Experimental results

Measurements on Li2MnF5 (C2/c) yield a unit cell of a = 10.02 Å, b = 4.95 Å, c = 7.41 Å.

By experiment, one obtains for LaNiAsO (P4/nmm, powder) a unit cell of a = 4.12 Å, c = 8.19 Å.